Table 1. Band gap of some solids
Material	E_g (eV)
Cs3Bi2I6Cl3	2.07
CsSnBr0.99Cl2.01	2.42
Cs2PdBr6	1.6
Cs2CdSn3Se8	2.16
CsCuCe2S6	2.0
Cs	0
CsPbBr1.8Cl1.2	2.53
CsHgGdSe3	2.54
CsSnI2Br	1.4
CsZnAgS2	2.12